{"formula": "Bi2Te2S (R-3m, 295 K): Approximate position of the lower of two infrared phonon peaks in the room-temperature reflectance of Bi1.08Sn0.02Sb0.9Te2S (Bi2Te2S with 45% of the Bi replaced by Sb and 1% by Sn); the frequency itself, not a shift", "source": "measured", "value [THz]": 1.9}
{"formula": "GaSe (R3m): Frequency of the intralayer shear E''(2) phonon in ε-polytype GaSe with 2.07 mass% Te (about 2.4% of the Se replaced), against 1.77 THz at 0.38 mass% Te; its THz absorption is not seen in the undoped crystal", "source": "measured", "value [THz]": 1.76}
{"formula": "GaSe (R3m): Frequency of the intralayer shear E''(2) phonon in ε-polytype GaSe with 0.67 mass% Te (about 0.78% of the Se replaced); its THz absorption appears on Te doping and is not seen in the undoped crystal", "source": "measured", "value [THz]": 1.77}